Table 7. Forbidden gap of some solids
Material	$E_g$ (eV)
Pb₃Nb₂O₈	2.72
palladium disulfide (PdS₂)	0.7